Table 6. Gap of some solids
Material	$E_g$ (eV)
Li3Sb (hexagonal)	1.0
Li2Ti6O13	3.52
LiEuPSe4	2.0
Li2NiSn3S8	1.35
LiNbO3	4.0
Li2RuO3	0.11